Cr has no band gap: it is a metal. The accepted value for the band gap of CrSb2 is 0.16 eV. Cr2N is a metal (Eg = 0 eV). ErCrO3 is a wide-gap material with a band gap of 3.28 eV.